LaNi₂Cu₃ is metallic, so its bandgap is 0 eV. The bandgap in CuAlS₂ amounts to approximately 3.5 eV. CsCu₅S₃ exhibits a bandgap of 1.41 eV. RbCu₂VS₄ exhibits a bandgap of 1.45 eV. Cs₂Hg₆S₇ is a semiconductor with a bandgap of around 1.63 eV. Cs₂UCl₆ is characterized by a bandgap of about 3.17 eV. Take the bandgap of Cs3Bi2Br4.48Cl4.52 to be approximately 2.78 eV. The bandgap of Cs₂HgSn₃Se₈ is 1.96 eV. Take the bandgap of Cs3Sb1.7Bi0.3Cl9 to be about 2.85 eV. CsCdCeSe₃ has a bandgap of about 2.4 eV.